Band-gap energy
- CaHg5: 0 eV
- HoNi0.92Sb: 0.15 eV
- holmium chromite (HoCrO3): 3.29 eV
- HoNiSb: 0.15 eV